Values from experiment

[lab-measured] Pt (Fm-3m, polycrystal): Size misfit of Nb in fcc Pt, (1/a)(da/dc): the relative change of the lattice constant per unit atomic fraction c of Nb replacing Pt, from the linear slope over 0 to 10 at% Nb; positive means the lattice expands (1.76% is 0.0176% per at% Nb): value = 1.76 % per unit atomic fraction of Nb